| Compound | E_g (eV) |
|---|---|
| Cs2HgSn3Se8 | 1.96 |
| Hg0.316Cd0.684Se | 1.03 |
| HgGa2Se4 | 1.95 |
| HgMg2 | 0 |
| Hg3Se2Cl2 | 3.2 |
| HgIn2Te4 | 0.86 |
| Hg2TeBr3 | 2.03 |
| Hg2GeTe4 | 0.4 |
| In1.2Ga0.8HgSe4 | 1.79 |
| Hg3Li | 0 |